{"formula": "PuP2H4CO7 (Pbca, 100 K)", "source": "experimental", "unit cell": "a = 8.599 Å, b = 11.276 Å, c = 13.787 Å, 11.14 Å³ per atom"}
{"formula": "V2GeC0.5N0.5 (P63/mmc)", "source": "experimental", "unit cell": "a = 2.997 Å, c = 12.256 Å"}
{"formula": "C3H5N3O4 (Cc, 173 K)", "source": "experimental", "unit cell": "a = 3.622 Å, b = 17.385 Å, c = 9.026 Å"}
{"formula": "Ge0.6Sn0.4Te (R3m)", "source": "experimental", "unit cell": "c = 10.76 Å"}
{"formula": "MnRuC2BrO13 (C2/m, 296 K)", "source": "experimental", "unit cell": "19.18 Å³ per atom"}
{"formula": "CeGa6Pd (P4/mmm)", "source": "experimental", "unit cell": "a = 4.35 Å, c = 7.922 Å"}
{"formula": "TiNbSe4 (P-3m1)", "source": "experimental", "unit cell": "a = 3.503 Å, c = 6.108 Å"}
{"formula": "C9H20Br4ClN (I-4, 123 K)", "source": "experimental", "unit cell": "a = 8.021 Å, c = 12.209 Å, 11.22 Å³ per atom"}